Experimental results

compound	unit cell (lab-measured)
C12H13 (P-1, 295 K)	8.32 Å³ per atom
Al2O3 (R-3c)	a = 4.759 Å, c = 12.991 Å, 8.49 Å³ per atom
GeI2 (P-6m2)	a = 4.13 Å, c = 6.69 Å, 32.94 Å³ per atom
KN3 (I4/mcm)	c = 7.094 Å
(Ta0.38Ti0.62)3Al0.81C2 (P63/mmc)	a = 3.098 Å, c = 18.614 Å
Ti5AlSn2 (I4/mcm)	a = 10.549 Å, c = 5.242 Å
TmH2ClO2 (Pnma, 140 K)	a = 12.563 Å, b = 3.564 Å, c = 6.202 Å, 11.57 Å³ per atom
CeSI (Pbca)	c = 7.35 Å
K3BiO4 (P-1)	a = 6.432 Å, b = 6.573 Å, c = 7.624 Å
H3C3S2O2F3 (P-1, 190 K)	13.91 Å³ per atom
LaMn0.75Ni0.25O3 (Pnma, 300 K)	a = 5.492 Å
MnAgPO4 (P-1)	b = 6.629 Å
NiAs (P63/mmc)	a = 3.61 Å, c = 5.028 Å, 14.19 Å³ per atom
C6H6O5S (P21/c, 294 K)	10.99 Å³ per atom
C6H14CuN4O12 (P-1, 148 K)	a = 5.258 Å, b = 6.833 Å, c = 10.314 Å
ZnS (F-43m)	a = 5.41 Å
C16H14Cl2Mo2N6O5 (P-1, 180 K)	11.96 Å³ per atom
Mn3P3PbO12 (Imma, 296 K)	a = 10.233 Å, b = 13.939 Å, c = 6.657 Å, 12.49 Å³ per atom
Nd3BWO9 (P63, powder, hexagonal distorted kagome, 300 K)	a = 8.7 Å, c = 5.501 Å
VOCl (Pmmn, orthorhombic layered oxyhalide (FeOCl type))	a = 3.78 Å, b = 3.3 Å, c = 7.91 Å
PW4O14 (P212121)	a = 5.294 Å, b = 6.553 Å, c = 29.7 Å, 13.56 Å³ per atom
BaZr0.8In0.2O2.9 (Pm-3m)	a = 4.2 Å
BaPb3 (R-3m)	a = 7.291 Å, c = 25.644 Å
V3Sb (Pm-3n)	a = 4.94 Å, 15.07 Å³ per atom
Mn2SiO4 (Pnma)	a = 10.596 Å, b = 6.257 Å, c = 4.902 Å, 11.61 Å³ per atom
SnPHO3 (Cc, 295 K)	14.62 Å³ per atom
Na2ZrSi4O11 (C2/c)	12.78 Å³ per atom
V6O11 (P-1)	10.00 Å³ per atom
MnSb (P63/mmc)	a = 4.157 Å, c = 5.765 Å, 21.57 Å³ per atom
La0.54Y0.46H2 (Fm-3m)	a = 5.495 Å
Bi2Se3 (R-3m)	a = 4.15 Å, c = 28.55 Å
Na2FeH4C5(N2O)3 (Pnnm)	c = 15.52 Å